{"formula": "CN (Pnnm): Lattice constant c (shortest axis, absolute value) of Pnnm CN under a pressure of 72 GPa", "source": "experimental", "value [A]": 2.288}
{"formula": "BeO (P63mc, powder, 2373 K): Lattice constant a, at 2100 degC, of the tetragonal P42/mnm (beta) phase, with four BeO per cell, into which wurtzite BeO transforms on heating", "source": "experimental", "value [A]": 4.75}
{"formula": "CeO2 (Fm-3m, powder): Zr–O nearest-neighbour bond length around Zr on the Ce site in CeO2 with 10 mol% Zr (0.11 Å shorter than the host's Ce–O bond of 2.34 Å)", "source": "experimental", "value [A]": 2.23}
{"formula": "NiS (P63/mmc): Lattice constant c (hexagonal axes, 9 formula units per cell) of NiS in the R3m millerite structure, the polymorph that replaces the NiAs type at low temperature; measured at room temperature", "source": "experimental", "value [A]": 3.1499}
{"formula": "Zn2V2O7 (C2/m, powder, 295 K): Lattice constant c of the C2/m (beta) phase under a hydrostatic pressure of 1.08 GPa at room temperature (absolute value, cell with monoclinic angle 106.1 degrees)", "source": "experimental", "value [A]": 4.966}
{"formula": "ZnSe (P63mc, powder): Cubic lattice constant of ZnSe in the zinc-blende form instead of wurtzite (the zinc-blende value itself, not a difference)", "source": "experimental", "value [A]": 5.667}
{"formula": "PtO2 (P42/mnm, value, setting): Lattice constant a of PtO2 in the orthorhombic CaCl2-type phase (beta-PtO2, Pnnm), the distorted form of rutile: the shorter of the two axes that are equal in rutile (absolute value, setting a < b)", "source": "experimental", "value [A]": 4.484}
{"formula": "Bi2Pt (P31m): Cubic lattice constant of PtBi2 in the pyrite-type Pa-3 structure (four formula units per cell); the value itself, to set against a = 6.5731 A and c = 6.1619 A (three formula units) measured for the trigonal P31m phase at 293 K", "source": "experimental", "value [A]": 6.702}
{"formula": "Fe2O3 (R-3c): Hexagonal lattice constant c of hematite at a hydrostatic pressure of 9.5 GPa, down from 13.7477 A at ambient pressure", "source": "experimental", "value [A]": 13.518}
{"formula": "In2O3 (Ia-3, powder): Mean nearest In-In distance (second shell around In) in bixbyite In2O3 doped with fluorine at F:In = 9.2 at.%, down from 3.355 A in the undoped powder made the same way. The F is thought to be partly on O sites and partly interstitial", "source": "experimental", "value [A]": 3.325}
{"formula": "WO3 (P21/c): Measured lattice constant c of the high-temperature monoclinic P21/c phase of WO3 (about 720-800 degC), which turns into P4/ncc on heating", "source": "experimental", "value [A]": 7.83}
{"formula": "AlF3 (R-3c, powder, 295 K): Hexagonal lattice constant c when compressed to 1.4 GPa (12.4456 Å at zero pressure)", "source": "experimental", "value [A]": 12.418}
{"formula": "FeSe (P63/mmc, powder): Lattice constant a of FeSe in the tetragonal PbO-type (P4/nmm) structure instead of the hexagonal NiAs-type (P63/mmc) one, at ambient pressure; the value itself, not a difference", "source": "experimental", "value [A]": 3.7728}
{"formula": "Al2O3 (R-3c): Length of the three shorter Fe-O bonds around dilute Fe3+ substituting for Al in corundum (1500 wt ppm Fe), longer than the corresponding Al-O bonds of 1.86 A in pure Al2O3", "source": "experimental", "value [A]": 1.9}
{"formula": "MgB2 (P6/mmm, powder, 16 K): Spacing along c between an Al plane and the adjacent B plane in the (0001) MgB2/AlB2 superlattice with one Mg plane alternating with one Al plane (n = 1, ordered MgAlB4), at 16 K; the B planes lie closer to Al than to Mg", "source": "experimental", "value [A]": 1.62}
{"formula": "C22H14 (P-1, powder): Spacing d001 of the herringbone layers of pentacene at 4.96 GPa hydrostatic pressure, down from 14.179 A at ambient pressure", "source": "experimental", "value [A]": 13.583}